Consider Cs2SnBr4.25Cl1.75, which has a band gap of 3.33 eV.

Pb0.8Sn0.2Te is known to have a band gap of 0.2 eV.

USnAu has no band gap: it is a metal.

Na8Sn2(Ge2S6)2 exhibits a band gap of approximately 2.06 eV.